Neodymium(III) oxide (Nd2O3) has a band gap of 4.6 eV.

For neodymium(III) sulfide (Nd2S3), $E_g$ = 2.65 eV.

Bi2GaNbO7 has a 2.75 eV band gap.

LiNb0.25Ta0.75O3 possesses a band gap of approximately 4.18 eV.

Niobium (Nb) is metallic, so its band gap is 0 eV.

Lead bismuth niobate's band gap is 2.88 eV.